When BaTiO3 (Amm2) is measured, the highest zone-centre phonon is 532 cm⁻¹.